LiGa0.55In0.45Te2 exhibits a band gap of about 1.84 eV.

U2Pt2In is a metallic conductor, and has no band gap.

Ce3PtIn11 is metallic, so its band gap is 0 eV.

For Li2In2SiS6, the band gap is 3.61 eV.